Table 7. Bandgap of some solids
Material	$E_g$ (eV)
Mn2AlB2	0
MnCN2	3.4